Li3InP2
Band gap: 1.99 eV

Y2InSbO7
Band gap: 2.62 eV

Pt3In2
Band gap: 0 eV

In1.6Ga0.4HgSe4
Band gap: 1.69 eV

InCuSeS
Band gap: 1.2 eV

indium borate (InBO3)
Band gap: 5.3 eV